| Crystal | Band gap (eV) |
|---|---|
| La₄Se₃O₄ | 1.89 |
| LaRhSi₂ | 0 |
| La₃GaS₅O | 2.3 |
| La₂C₃ | 0 |